Band gap
- CaAl2S4: 4.63 eV
- Ba3FeS4Cl: 1.65 eV
- Na4SnS4: 3.25 eV
- Cd4GeS6: 2.52 eV